The band gap in AgTe amounts to 0.73 eV.

AgCrSe₂ is a semiconductor with a band gap of approximately 0.5 eV.